Mn2AlB2 has a band gap of 0 eV. It is a metal. What is the band gap of Ca3Mn2O7? It is 1.29 eV.